Thorium has no band gap: it is a metal.

ThIr has no band gap: it is a metal.